The band-gap energy is 2.04 eV for Ga0.4In1.6Se3, 2.23 eV for LaFS0.11Se0.89, 1.84 eV for K₂EuGeSe₅, 2.2 eV for Cu₂ZnSiSe₄, 0 eV for FeNi₂Se₄ and 1.33 eV for CuBiSeCl₂.